MnGa4
Band gap: 0 eV

CaGaSi
Band gap: 0 eV